The bandgap of SnWO4 (α) is around 1.7 eV. Zn0.95Mg0.05O is known to have a bandgap of 3.26 eV.